Table 7. Band gap of some solids
Material	$E_g$ (eV)
Na2ZnSnS4	3.1
ZnCdSe2	2.1
RbZn4As3	0.58
ZnSe0.5Te0.5	2.3
Zn3P2	1.5
ZnLu2S4	3.7